Values from experiment

composition	bulk modulus (lab-measured) [GPa]
Li0.12Co0.88O (Fm-3m, disordered rock-salt, 300 K)	171
FeS (P-62c, 300 K)	73
Er2Ti2O7 (Fd-3m, powder, cubic pyrochlore)	220
RbH (Fm-3m, powder)	10
La2InPd2 (P4/mbm)	48
TiB2 (P6/mmm, powder)	260
ThO2 (Fm-3m)	198
CsI3 (Pnma)	5.6
SrSe (Fm-3m, powder)	45
Sb2Te2Se (R-3m, powder)	44
C3N4 (P63/m)	417
CeO2 (Fm-3m, fluorite, 300 K)	204
CeRu4Sb12 (Im-3, filled skutterudite, 4.2 K)	96.6
FePS3 (C2/m, powder, low-pressure layered honeycomb phase, monoclinic)	61.1
Ti3AlC (Pm-3m, powder)	140.4
MgAl2O4 (Cmcm, powder)	204
YAg (Pm-3m)	70.1
Zn(CrS2)2 (Fd-3m, powder, 300 K)	96
Cr2AlC (P63/mmc, powder)	165
AlNi3 (Pm-3m, powder)	165
Cu (Fm-3m, powder, fcc)	139
Pr2CuO4 (I4/mmm, powder, 30 K)	165
CH4N2O (P-421m, 298 K)	11.2
Fe (Im-3m, body-centered cubic, 300 K)	167.6
PtAs2 (Pa-3, powder, cubic pyrite)	224
K2Ca(CO3)2 (R-3m, 295 K)	46.9
Fe4Nb2O9 (P-3c1, powder, trigonal, corundum-derived, 300 K)	155
Mn4Ta2O9 (P-3c1, powder)	153.3
Cs2Pb(ICl)2 (I4/mmm, powder)	16.8
Hf (P63/mmc, hcp (alpha))	112.9
Er2Si4N6C (P21/c, powder, nitridocarbidosilicate)	163
B13C2 (R-3m, trigonal boron carbide, ordered, 293 K)	222